ZnS2
Band gap: 2.7 eV

BaHf0.64Zr0.36S3
Band gap: 1.96 eV

LaSO
Band gap: 2.56 eV

Cu2BaSnSe3S
Band gap: 1.55 eV

TlSbS2
Band gap: 1.56 eV

BS
Band gap: 3.1 eV